## Co3O4 (Fd-3m, powder, cubic spinel)
Lab-measured results
unit cell: a = 8.076 Å

## Ni0.305Au0.695 (Fm-3m, nanostructure)
Lab-measured results
unit cell: a = 3.92 Å

## CaMnSi (P4/nmm, powder, 300 K)
Lab-measured results
unit cell: a = 4.194 Å

## CuFe1.2Co0.8Ge2 (Pmma, 295 K)
Lab-measured results
unit cell: a = 4.99 Å, b = 3.937 Å, c = 6.726 Å

## Ag2CoCrF7 (Imma, powder)
Lab-measured results
unit cell: a = 7.349 Å, b = 10.376 Å, c = 7.683 Å

## NiAs2 (Pnnm)
Lab-measured results
unit cell: a = 4.758 Å, b = 5.795 Å, c = 3.545 Å, 16.29 Å³ per atom

## Eu2In (Pnma, powder, orthorhombic Co2Si-type, Pnma setting, 300 K)
Lab-measured results
unit cell: a = 7.454 Å, b = 5.582 Å, c = 10.312 Å

## LiCa2InGe2 (Pnma, 223 K)
Lab-measured results
unit cell: a = 7.251 Å, b = 4.438 Å, c = 16.902 Å, 22.66 Å³ per atom

## AlHO2 (Cmc21)
Lab-measured results
unit cell: a = 2.876 Å, b = 12.24 Å, c = 3.709 Å, 8.16 Å³ per atom

## LaIn2Rh (Cmcm)
Lab-measured results
unit cell: a = 4.482 Å, b = 10.257 Å, c = 7.951 Å, 22.85 Å³ per atom

## H5C3N5O (P21/c)
Lab-measured results
unit cell: 9.49 Å³ per atom

## C9H7F2INS (P-1, 180 K)
Lab-measured results
unit cell: 13.04 Å³ per atom

## H11C6SeN2Cl (P21/c, 150 K)
Lab-measured results
unit cell: 10.22 Å³ per atom

## Ta2Se (P4/nmm)
Lab-measured results
unit cell: a = 3.375 Å, c = 9.832 Å, 18.67 Å³ per atom

## YbSn3 (Pm-3m, AuCu3-type simple cubic)
Lab-measured results
unit cell: a = 4.68 Å

## LuAl3Pb2O8 (Pn-3m)
Lab-measured results
unit cell: a = 9.349 Å, 14.59 Å³ per atom